What is the band gap of iron tetraboride (FeB4)? It has none, as it is a metal.

TlFeSe2 and FePSe3 have band gaps of 0.68 and 1.3 eV, respectively.

How wide is the band gap in iron silicon sulfide (Fe2SiS4)? It's about 1.54 eV.

In2FeS3.6Se0.4 (E_g = 1.33 eV) is a semiconductor.

AgFeSe2 exhibits a band gap of about 0.23 eV.

Iron sulfarsenide is a semiconductor. Its band gap is 0.78 eV.

Triiron tetraselenide (Fe3Se4) is a metal (E_g = 0 eV).

Fe1.4Ga0.6O3 has a band gap of approximately 2.46 eV.

With a band gap of 0.06 eV, CeFe2Al10 is a narrow-gap material.